Laboratory data

## K2Ce(CuS2)2 (C2/m)
Lab-measured results
unit cell: a = 14.32 Å, b = 3.961 Å, c = 7.496 Å